Table 9. Energy gap of some solids
Material	Eg (eV)
Ni(HO)₂	3.5
Sr₂CaMoO₆	2.7
ZnSnO₃	3.5
FeVO₄	2.1